PbHfO₃
Band gap: 3.4 eV

CH₄N₂O
Band gap: 6.18 eV

LaNiAsO
Band gap: 0 eV

K₃Ta₃B₂O₁₂
Band gap: 4.0 eV

CsMg0.25W1.75O6
Band gap: 3.5 eV

Sr₄Ta₂O₉
Band gap: 4.81 eV